YRh3B is a metallic conductor, and has no band gap.

It takes 1.0 eV to lift an electron across the band gap of yttrium monophosphide.

Another example is xenon (Xe), with a band gap of about 9.3 eV.

Tungsten hemiboride (W2B) is a metal, with no band gap.